KEuPSe₄'s band gap is approximately 1.88 eV.

Take the band gap of potassium lead chloride (KPb₂Cl₅) to be approximately 4.79 eV.

KSb₅S₈ is a semiconductor with a band gap of around 1.82 eV.

KSbP₂S₆ is a semiconductor whose band gap is 2.9 eV.

KSnAs is a semiconductor with a band gap of 0.65 eV.

How wide is the band gap in KSrCO₃F? It's 6.36 eV.